What is the band gap of ZrV2? It has none, as it is a metal. What is the band gap of V3Ir? It has none, as it is a metal. VBe12 has no band gap: it is a metal. The band gap of BiMnVO5 is around 1.8 eV. For Cu2V2O7, E_g = 2.2 eV. V3N is metallic, so its band gap is 0 eV.